Experimental results

BaO (Fm-3m) | measured | elastic constant C44 34 GPa
UCoAl (P-62m, hexagonal ZrNiAl-type, 200 K) | measured | elastic constant C44 64 GPa